Ga2Te3 is a semiconductor whose band gap is 1.1 eV. Ga has a band gap of 0 eV. It is a metal.